GaSb (F-43m, polycrystal, 273 K): Bridgman parameter g = -(d ln kappa / d ln V) of the lattice thermal conductivity of as-crystallised polycrystalline GaSb at 273 K, under hydrostatic pressure of 0.15-0.35 GPa; positive means the conductivity rises on compression | measured | value 11 1
BaF2 (Fm-3m, powder): Volume per formula unit of hexagonal P63/mmc (Ni2In-type) BaF2, extrapolated to zero pressure, divided by that of fluorite BaF2 (below 1 means the hexagonal phase is denser) | measured | value 0.85 1
In (I4/mmm, powder, 78 K): axial ratio c/a of the face-centred tetragonal cell (1 for fcc) at 78 K, in In with 10.000 at.% Sn | measured | value 1.1112 1
KBr (Fm-3m): Ratio of the F-centre absorption peak energy (a defect band, not the band gap) in CsCl-type KBr to that in rocksalt KBr, at the transition pressure near 20,000 atm and room temperature; below 1 means the band drops in energy on entering the CsCl type, here by about 2% | measured | value 0.975 1
Ti (P6/mmm, powder): Axial ratio c/a of omega-Ti at 16 GPa and room temperature; it rises under pressure from 0.609 at ambient pressure, the a axis being more compressible than the c axis | measured | value 0.613 1
Te2Pd (P-3m1, powder, 295 K): Pressure derivative of the bulk modulus, dB/dP at zero pressure (B0 = 62.9 GPa), from a Birch-Murnaghan fit to room-temperature compression below 8 GPa in methanol-ethanol; positive means stiffening under pressure (uncertainty 0.2) | measured | value 6.7 1
PbCl2 (Pnma): Pressure derivative of the bulk modulus, dB/dP at zero pressure, of cotunnite PbCl2 (positive means it stiffens under compression), from an equation-of-state fit below 16 GPa (fitted with B0 = 34 GPa) | measured | value 7.4 1
CaCl2 (Pnnm): Spontaneous strain along c, e3, of Pnnm CaCl2 relative to the tetragonal rutile structure (P42/mnm), from measurements extrapolated to 0 K (negative: Pnnm is shorter) | measured | value -0.001 1